compound, source, unit cell
"YbRh1.8Fe0.2Si2 (I4/mmm, doped, tetragonal)", measured, "a = 4 Å, c = 9.823 Å"
"In1.8Yb0.2O3 (Ia-3, doped, cubic bixbyite)", measured, a = 10.127 Å